Experiments find that Na0.1Li0.9La0.95Eu0.05MgWO6 (C2/m) has a unit cell of a = 7.808 Å, b = 7.81 Å, c = 7.889 Å.
Experiments find that Cu2GeP2H10O14 (P21/c, 291 K) has a unit cell of 9.24 Å³ per atom.
Experiments find that AgAu9 (Fm-3m) has a unit cell of a = 4.084 Å.
Experiment gives RuS1.96 (Pa-3) a unit cell of a = 5.611 Å.
Experiment gives ScZn (Pm-3m) a unit cell of a = 3.35 Å, 18.80 Å³ per atom.
Experiment gives Cs7Fe4Te8 (C2/c) a unit cell of 40.75 Å³ per atom.
Experiments find that B (P42/nnm) has a unit cell of a = 8.74 Å, c = 5.03 Å, 7.68 Å³ per atom.
Experiment gives C3H6P3O2N3Cl4 (Cmc21, 293 K) a unit cell of a = 10.666 Å, b = 13.489 Å, c = 8.859 Å, 15.17 Å³ per atom.